Laboratory data

Researchers measured Pt (Fm-3m) and found that its unit cell is a = 3.925 Å.
When NaYbS2 (R-3m) is measured, the unit cell is a = 3.904 Å.
Researchers measured H5NO5 (P21/c, 200 K) and found that its unit cell is 9.04 Å³ per atom.
When H7C6NO2 (R-3, 90 K) is measured, the unit cell is a = 25.282 Å, c = 5.184 Å, 9.96 Å³ per atom.
Researchers measured Ti0.023Cr2.002Se3 (R-3, doped, rhombohedral, Cr-vacancy-ordered NiAs-type, (hexagonal setting) and found that its unit cell is c = 17.4 Å.
When C3H2N3 (P21/c, 100 K) is measured, the unit cell is 11.14 Å³ per atom.
When CsBC4N4 (I41/a, 293 K) is measured, the unit cell is a = 7.3 Å, c = 15.34 Å, 20.44 Å³ per atom.
When CsReCl4O2 (P21/c, 110 K) is measured, the unit cell is 24.96 Å³ per atom.